Ti0.995Cu0.005O2 is characterized by a forbidden gap of approximately 3.17 eV. Ti0.9532V0.0468O2 is a wide-gap material. Its forbidden gap is around 3.12 eV.